Na2KSb has a band gap of around 1.0 eV.

For Na2CaV4O12, E_g = 2.92 eV.

What is the band gap of sodium iodide? It is 5.9 eV.

NaScTe2 is known to have a band gap of about 1.2 eV.

NaCu2O2 has a wider band gap (2.25 eV) than NaZrCuS3 (1.4 eV).

Na2BaSnS4 is known to have a band gap of approximately 3.27 eV.

NaAsS2 is a semiconductor. Its band gap is about 2.23 eV.

What is the band gap of cesium sodium indium chloride? It is approximately 4.9 eV.

NaAlSi is metallic, so its band gap is 0 eV.